[measured] Li5VP2O8F2 (P21/c, 150 K): unit cell = 9.89 Å³ per atom
[measured] TiGe1.897Al0.103 (Fddd): unit cell = a = 8.614 Å, b = 5.034 Å, c = 8.811 Å
[measured] YCuSi (P63/mmc): unit cell = a = 4.147 Å, c = 7.448 Å, 18.49 Å³ per atom
[measured] ZrAu3 (Pmmn, polycrystal): unit cell = b = 6.077 Å
[measured] Sr2MgReO6 (I4/m, powder, tetragonal ordered double perovskite, 300 K): unit cell = a = 5.578 Å, c = 7.941 Å
[measured] Zr0.81Se2 (P-3m1): unit cell = a = 3.758 Å, c = 6.135 Å
[measured] ZnP2PbO7 (P21/c): unit cell = 12.38 Å³ per atom
[measured] Al2Au0.34Pt0.66 (Fm-3m, film): unit cell = a = 5.952 Å
[measured] V3Ga (Pm-3n): unit cell = a = 4.818 Å
[measured] H19C6BrN4 (P21/c, 100 K): unit cell = 8.65 Å³ per atom
[measured] MnTlAs3S6 (P31c, 294 K): unit cell = a = 9.639 Å, c = 6.456 Å, 23.61 Å³ per atom
[measured] C16H24Cl4CuN2 (C2, 293 K): unit cell = a = 10.542 Å, b = 7.244 Å, c = 13.903 Å
[measured] C3H6N2S (P21/c, 120 K): unit cell = a = 5.898 Å
[measured] C10H8Cl2CuI2N2 (P-1, 120 K): unit cell = a = 4.01 Å, b = 8.489 Å, c = 10.14 Å
[measured] C6H4O5N2 (Pna21, 20 K): unit cell = a = 12.409 Å, b = 4.661 Å, c = 11.832 Å, 10.06 Å³ per atom
[measured] C5H5O2 (P-1, 133 K): unit cell = 9.59 Å³ per atom
[measured] H7C4N7O (C2/c, 130 K): unit cell = 9.76 Å³ per atom
[measured] PdPS (Pbcn): unit cell = a = 13.304 Å, b = 5.678 Å, c = 5.693 Å
[measured] YMnO3 (Pnma, film, 137 nm, (010) face): unit cell = a = 5.774 Å, b = 7.377 Å, c = 5.26 Å
[measured] YSbPt (F-43m, polycrystal): unit cell = a = 6.538 Å
[measured] BaCeO3 (Pnma, 298 K): unit cell = a = 6.217 Å, b = 8.778 Å, c = 6.236 Å, 17.02 Å³ per atom
[measured] CeIn3 (Pm-3m): unit cell = a = 4.691 Å, 25.80 Å³ per atom
[measured] C4H8Br4STe (P-1, 100 K): unit cell = 16.05 Å³ per atom
[measured] CaIrO3 (Cmcm, 298 K): unit cell = a = 3.147 Å, b = 9.869 Å, c = 7.302 Å, 11.34 Å³ per atom